Values from experiment

formula	refractive index (lab-measured)
BaCl2 (Pnma, powder, at 589 nm, greatest principal value)	1.741
CaCl2(H2O)6 (P321, at 589 nm, along c)	1.492
FeWO4 (P2/c, at 671 nm, middle principal value)	2.4
SrSO4 (Pnma, at 589 nm, greatest principal value)	1.631